How wide is the forbidden gap in Cu3NbS3.2Se0.8? It's 2.43 eV. FePS is known to have a forbidden gap of about 0.25 eV.